KH3(SeO3)2 is a wide-gap material. Its band gap is 4.88 eV.

AgBiO3 is a semiconductor with a band gap of 0.87 eV.

YMn2O5 (E_g = 1.21 eV) is a semiconductor.

CsLiMoO4 is characterized by a band gap of around 4.2 eV.

SmInO3 is a wide-gap material. Its band gap is 4.12 eV.

How wide is the band gap in Gd2SeO2? It's around 3.6 eV.

MgO is known to have a band gap of about 7.8 eV.

What is the band gap of AlSnBO4? It is 3.73 eV.

Ba2ZnTeO6 is a wide-gap material with a band gap of around 3.52 eV.

The band gap in Sn3O4 amounts to about 2.9 eV.